Measured properties

formula	value (experimental) [°C per 1% Nb]
BaTiO3 (R3m): Drop in the ferroelectric Curie temperature (tetragonal to cubic, on heating) of BaTiO3 for each 1% of Ti replaced by Nb, from a linear fit over 0 to 1% Nb starting at 122 °C; a positive value means the Curie temperature falls	31